Experimental results

In the laboratory, Fe2.05Ti0.95O4 (Fd-3m) shows an elastic constant C44 of 39.6 GPa.
In the laboratory, Au (Fm-3m, 300 K) shows an elastic constant C44 of 42.4 GPa.
According to lab measurements, NaNO3 (R-3c) has an elastic constant C44 of 11.97 GPa.
In the laboratory, InN (P63mc, film) shows an elastic constant C44 of 55 GPa.
According to lab measurements, FePd3 (Pm-3m, L12 ordered (Cu3Au type), 80 K) has an elastic constant C44 of 90 GPa.
According to lab measurements, LiTaO3 (R3c, 296 K) has an elastic constant C44 of 95.21 GPa.
According to lab measurements, UO2 (Fm-3m, fluorite) has an elastic constant C44 of 60 GPa.
According to lab measurements, Tb3Ga5O12 (Ia-3d, 1.4 K) has an elastic constant C44 of 96.7 GPa.
In the laboratory, NbN (Fm-3m, 295 K) shows an elastic constant C44 of 117 GPa.
According to lab measurements, Mn3Ge (P63/mmc, hexagonal) has an elastic constant C44 of 48.7 GPa.
In the laboratory, KP(HO2)2 (I-42d, 295 K) shows an elastic constant C44 of 12.7 GPa.
According to lab measurements, GaAs (F-43m, 300 K) has an elastic constant C44 of 59.44 GPa.
In the laboratory, Ne (Fm-3m, 24.3 K) shows an elastic constant C44 of 0.602 GPa.
According to lab measurements, Mg2SiO4 (Pnma) has an elastic constant C44 of 81.2 GPa.
In the laboratory, NiO (Fm-3m, 300 K) shows an elastic constant C44 of 109.5 GPa.
According to lab measurements, BaLiF3 (Pm-3m) has an elastic constant C44 of 48.7 GPa.